{"formula": "GaAgS2 (I-42d, 720 K): Solubility limit of Ge, added as GeS2, in chalcopyrite AgGaS2 at 720 K: the tetragonal solid solution on the AgGaS2-GeS2 section extends from 0 up to this mole percentage of GeS2", "source": "experimental", "value [mol% GeS2]": 32}